Li₂ZnSnS₄
Gap: 2.87 eV

SnS1.7Se0.3
Gap: 1.87 eV

germanium(II) sulfide (GeS)
Gap: 1.65 eV

Zn₅In₂S₈
Gap: 2.84 eV

K₄GeP₄S₁₂
Gap: 3.0 eV

KEuSiS₄
Gap: 1.72 eV

La5Cu6.33O4S7
Gap: 2.0 eV

Hg₇InS₆Cl₅
Gap: 2.54 eV

GeS0.39Se0.61
Gap: 1.33 eV

EuScCuS₃
Gap: 1.63 eV